Table 8. Bandgap of some solids
Material	E_g (eV)
AgZnPS4	2.76
zinc germanate	4.68
Sr2ZnTeO6	4.14
Cu2.07Zn1.06Ge0.86Si0.10Se4	1.36
Cd0.877Zn0.123Te	1.58
K2ZnSe2	3.4
zinc selenogallate (ZnGa2Se4)	2.2
K2Mg0.5Zn2.5Se4	3.06
Zn3Ga2Te6	1.53
Zn3V2TeO10	2.96